For bismuth sulfide iodide (BiSI), Eg = 1.63 eV. Copper disulphide (CuS₂) is a metal (Eg = 0 eV). Silver orthothiophosphate (Ag₃PS₄) is a semiconductor with a band gap of 2.43 eV. The conduction band of Ba₂As₂S₅ lies 2.02 eV above its valence band. Tl₂Sn₂S₅'s band gap is 1.17 eV. Cuprous thiocyanate possesses a band gap of 3.5 eV. For TaCuS₃, Eg = 1.24 eV. With a band gap of around 1.26 eV, Cu2GeS1.2Se1.8 is a semiconductor. The accepted value for the band gap of Pb2.8SBr1.8I1.9 is about 2.29 eV. Another example is AgLa₃GeS₇, with a band gap of about 2.5 eV.